For ScNi₂B₂C, the band gap is zero.

Ru₂Sc is metallic, so its band gap is 0 eV.

ZnSc2S2.8Se1.2 ($E_g$ = 1.83 eV) is a semiconductor.

Another example is Lu0.5Sc0.5FeO3, with a band gap of 1.75 eV.

Sc is a metallic conductor, and has no band gap.

With a band gap of approximately 6.4 eV, Gd₃Sc₂Ga₃O₁₂ is an insulator.